Table 3. Band gap of some solids
Material	$E_g$ (eV)
dinickel silicide (Ni2Si)	0
Ag2PbSiS4	1.87
Co(SiP)3	1.46
SiC (α)	3.0
La3Pd5Si	0
CeFe9Si4	0
SrSi6N8	3.6
dicalcium silicide (Ca2Si)	0.9
Ce5Si3	0
cadmium silicon arsenide (CdSiAs2)	1.55